Cu3AsSe4 (I-42m) (Eg = 0.88 eV) is a semiconductor.

Consider Ba2CoO2Ag2Se2, which has a band gap of around 1.49 eV.

With a band gap of 2.09 eV, Ga0.6In1.4Se3 is a semiconductor.

In2Se3 (R3m) is a semiconductor. Its band gap is 1.35 eV.